Measured properties

compound & method & value [Fe fraction x of the metal sites] \\
\hline
NiF2 (P42/mnm, film): Approximate Fe fraction x in antiferromagnetic FexNi1-xF2 at which the spontaneous magnetisation after field cooling changes direction: perpendicular to the c axis for smaller x, along the c axis for larger x & experiment & 0.1 \\